Experimental results

ThO2 (Fm-3m, elastic, 77 K) | experimental | Debye temperature 417 K